For Cs2LiYBr6, Eg = 5.7 eV. For Ba2YInTe5, Eg = 1.36 eV. LaS3Y's band gap is 2.0 eV. Y2Cl3 is characterized by a band gap of about 1.14 eV.